Reported measurements

formula	value (measured) [Å]
NbB2 (P6/mmm, powder, 295 K): Average Nb-B bond length at 295 K with about 15% of Nb sites vacant (refined B/Nb = 2.34), up from 2.426 Å in stoichiometric NbB2	2.441
In (I4/mmm, powder, 78 K): Basal edge a of the face-centred tetragonal cell (√2 times the I4/mmm a) of indium with 6 at.% Hg at 78 K; it grows with Hg content while c/a falls (1.05136 here)	4.5909